It takes 2.06 eV to lift an electron across the gap of Cu3PS3Se. Mo3P has no gap: it is a metal.